Cd0.9Zn0.1Te (Eg = 1.57 eV) is a semiconductor.

What is the energy gap of ZnP2 (P41212)? It is around 2.21 eV.

For zinc germanate (Zn2GeO4), the energy gap is 4.68 eV.

CsZnErTe3's energy gap is around 2.12 eV.